Another example is barium titanium trisulfide (BaTiS3), with a band gap of 0.3 eV. Ba1.25Sr0.75ZnWO6 (E_g = 3.34 eV) is a wide-gap material. Ba4SiSb2Se11 (E_g = 1.43 eV) is a semiconductor. Another example is BaBiTe3, with a band gap of 0.26 eV.